Reported measurements

- SnPd2 (Pnma, polycrystal): Upper bound on the Au content that orthorhombic Co2Si-type Pd2Sn takes into solid solution at 500 °C, as a share of all atoms: value (lab-measured) 1.5 at.% Au